When Ho2In (P63/mmc, by resistivity and magnetisation, at low temperature) is measured, the magnetic order is ferromagnetic.
When ErMnO3 (P63cm, hexagonal, polar trimerized, 20 K) is measured, the magnetic order is antiferromagnetic.
When CoNdSi (P4/nmm, of the Nd moments, in ferromagnetic layers stacked + + − − along c, at 2 K, by neutron diffraction, on a powder, for Nd) is measured, the magnetic order is antiferromagnetic.
Researchers measured USi2Pd2 (I4/mmm, k = (0, 0, 1), at 5 K, by neutron diffraction, on a single crystal) and found that its magnetic order is antiferromagnetic.
Researchers measured PrB4 (P4/mbm) and found that its magnetic order is ferromagnetic.
When Ba3Ta2NiO9 (P-3m1, in a 120° pattern, at low temperature) is measured, the magnetic order is antiferromagnetic.
When MgO6OsSr2 (I4/m, at low temperature) is measured, the magnetic order is antiferromagnetic.
Researchers measured Cu4Ge4U3 (Immm, down to 2 K, by ac magnetic susceptibility, on a single crystal) and found that its magnetic order is ferromagnetic.
Researchers measured Na2Mn3Cl8 (R-3m, in an incommensurate pattern, at 0.3 K, by neutron diffraction, on a powder) and found that its magnetic order is antiferromagnetic.
Researchers measured GaFeO3 (Pna21, ceramic, orthorhombic Pc2_1n) and found that its magnetic order is ferrimagnetic.
Researchers measured HoB12 (Fm-3m, in an incommensurate, amplitude-modulated pattern, by neutron diffraction, on a powder, at low temperature) and found that its magnetic order is antiferromagnetic.
When Pr2NiO4 (Cmce, of the Ni moments, at 155 K, by neutron diffraction, on a powder, for Ni) is measured, the magnetic order is antiferromagnetic.